- Tm5Ni2In4 (Pbam, of the Tm moments, at low temperature, for Tm): magnetic order (measured) antiferromagnetic
- MnRhP (P-62m, at 2 K, by neutron diffraction, on a powder): magnetic order (measured) ferromagnetic
- MnZn3 (Pm-3m, in ferromagnetic planes that alternate along c, by neutron diffraction): magnetic order (measured) antiferromagnetic
- La2NiO4 (Cmce): magnetic order (measured) antiferromagnetic
- UAsS (P4/nmm, down to 1.8 K, by magnetisation, on a single crystal): magnetic order (measured) ferromagnetic
- Ga4HoTi2 (I4/mmm, of the Ho moments, by neutron diffraction, for Ho): magnetic order (measured) ferromagnetic
- EuPtAs (I41md, down to 2 K, by magnetic susceptibility and magnetisation, on a single crystal): magnetic order (measured) antiferromagnetic
- CuCr2S4 (Fd-3m, spinel): magnetic order (measured) ferromagnetic
- SmPd3S4 (Pm-3n, down to 0.4 K, from the specific heat and susceptibility, on a polycrystal): magnetic order (measured) antiferromagnetic
- CsCuCl3 (P6122, with 120° order in the plane, helical along c, at 4.2 K, by neutron diffraction, on a single crystal): magnetic order (measured) antiferromagnetic
- NpOs2 (Fd-3m, at low temperature): magnetic order (measured) ferromagnetic
- Nb3NiS6 (P6322, at low temperature): magnetic order (measured) antiferromagnetic